For Ba₃SnSb₂Se₈, E_g = 0.97 eV. BaTa₂O₆ is a wide-gap material. Its bandgap is approximately 4.1 eV. How wide is the bandgap in Ba₂FeBiS₅? It's 1.28 eV. The conduction band of Ba₂GaSe₄ lies around 1.63 eV above its valence band.